Consider K2ZnTe2, which has a bandgap of 3.0 eV.

Consider K3Cu3Th2S7, which has a bandgap of 2.49 eV.